Take the forbidden gap of NdHfO₂N to be 3.4 eV. The valence and conduction bands of LaMnO₃ are separated by 1.1 eV. What is the forbidden gap of WO₂Cl₂? It is 2.8 eV. What is the forbidden gap of Li0.062Ni0.938O? It is around 3.89 eV.